Table 7. Bandgap of some solids
Material	E_g (eV)
RuP4	0.38
Zn2PN3	3.7
Pb3P2S8	2.4
Ge30P16Te8	0.62
PrFe4P12	0
Mg2PN3	5.0
GaP0.5As0.5	2.03
Li3AlP2	2.75
NaGe3P3	2.06
WP	0